Laboratory data

| formula | Knoop hardness [GPa], experimental |
|---|---|
| Al2O3 (R-3c) | 21.6 |
| Ca2.937Fe0.038Mn0.025Al2Si3O12 (Ia-3d, load 0.98 N) | 10.7 |